Table 7. Gap of some solids
Material	Eg (eV)
ZnGa₂Se₄	2.2
Ba(CuSe)₂	1.63
SnS0.3Se0.7	0.91
EuErCuSe₃	1.79
InSe	1.25
LiAsSe₂	1.06